Values from experiment

Al2Si2H4O9 (P1, 2 K) | measured | unit cell 9.7 Å³ per atom
EuBr3 (Cmcm, powder) | measured | unit cell c = 9.11 Å
La3Sn (Pm-3m) | measured | unit cell a = 5.12 Å, 33.7 Å³ per atom
LaAlO3 (Pm-3m) | measured | unit cell a = 3.82 Å, 11.1 Å³ per atom
LaNi5As3 (Pnma) | measured | unit cell a = 11.18 Å, b = 3.91 Å, c = 24.44 Å, 14.9 Å³ per atom
Ca0.6Eu0.4ZrO3 (Pnma, 300 K) | measured | unit cell a = 5.79 Å, b = 8.12 Å, c = 5.69 Å
BaAu0.4Si1.6 (P6/mmm) | measured | unit cell a = 4.19 Å, c = 5.03 Å
Co(SbO2)2 (P42/mbc, powder, 300 K) | measured | unit cell a = 8.49 Å, c = 5.92 Å
La3ReO8 (P21/m) | measured | unit cell 13.9 Å³ per atom
TiI0.917N (Pmmn) | measured | unit cell a = 3.52 Å
Cr0.8Fe1.2O3 (R-3c) | measured | unit cell a = 5.02 Å, c = 13.64 Å
Li2ReO3 (R-3c, powder) | measured | unit cell a = 4.97 Å, c = 14.79 Å
BeCl2 (Ibam) | measured | unit cell a = 5.29 Å, b = 9.81 Å, c = 5.23 Å, 22.6 Å³ per atom
PrMgRh (Pnma) | measured | unit cell a = 7.22 Å, b = 4.16 Å, c = 8.69 Å, 21.7 Å³ per atom
LiSb3O8 (P21/c, powder) | measured | unit cell c = 10.26 Å
Si3Bi4O12 (I-43d) | measured | unit cell a = 10.3 Å, 14.4 Å³ per atom